What is the band gap of NbPRh? It has none, as it is a metal.

What is the band gap of YRu4P12? It has none, as it is a metal.

The band gap of FeP4 (0.32 eV) is narrower than that of Eu(CdP)2 (1.23 eV).